LaBrC has no band gap: it is a metal.

NiC₂(SN)₂ possesses a band gap of 2.5 eV.

Nb₂GeC is a metal, with no band gap.

Consider MnCN₂, which has a band gap of about 3.4 eV.

For YbC₆, the band gap is zero.

What is the band gap of C₅H₆ClN₃O₂? It is about 2.87 eV.